Take the band gap of chromic sulfide (Cr₂S₃) to be 0.9 eV.

Sb1.97Cr0.03Te3 is a narrow-gap material with a band gap of 0.17 eV.

La₂CrO₆'s band gap is 2.39 eV.

YCr₆Ge₆ is a metallic conductor, and has no band gap.

LaCrGe₃ is a metal (E_g = 0 eV).

Chromium diantimonide has a 0.16 eV band gap.